Ag₂SnTe₃ possesses a band gap of 0.08 eV. With a band gap of 2.4 eV, Sr₃Sc₂Ag₂Se₂O₅ is a semiconductor. The band gap of Ag₅Pb₂O₆ is 0 eV, as it is metallic. The conduction band of K₂Ag₂Sn₂S₆ lies around 2.43 eV above its valence band.